Band-gap energy
- Hg5In2Te8: 0.7 eV
- Cd0.2945Hg0.7055Te: 0.22 eV
- lanthanum orthotellurate: 4.3 eV
- AgTe4Au: 0 eV